RbBe₂BO₃F₂
Band gap: 8.18 eV

rubidium hexachlorostannate (Rb₂SnCl₆)
Band gap: 4.42 eV

Rb₃Ti₃P₅O₂₀
Band gap: 3.54 eV

trirubidium antimonide (Rb₃Sb)
Band gap: 1.0 eV

Rb₃Cu₈Se₆
Band gap: 0 eV

rubidium chloride (RbCl)
Band gap: 8.29 eV